Measured properties

| compound | unit cell, measured |
|---|---|
| SrPbO3 (Pnma) | a = 5.964 Å, b = 8.32 Å, c = 5.86 Å, 14.54 Å³ per atom |
| K4GeO4 (P21/c) | 18.23 Å³ per atom |
| Cu2GeS2.4Se0.6 (Cc) | a = 6.501 Å, b = 11.403 Å, c = 6.503 Å |
| TbNiGe2 (Cmcm, powder, 295 K) | a = 4.095 Å, b = 16.681 Å, c = 4.077 Å |
| CuReO4 (I41cd) | a = 13.697 Å, c = 7.773 Å |
| LiGa2Rh (Fm-3m) | a = 6.007 Å, 13.55 Å³ per atom |
| TiSe2O6 (P21/c) | 13.75 Å³ per atom |
| Sr2NI (R-3m, powder) | a = 4.01 Å |